Gap
- Ba₃In₂Cu₂S₂O₅: 1.77 eV
- Ba₃Y₄O₉: 5.59 eV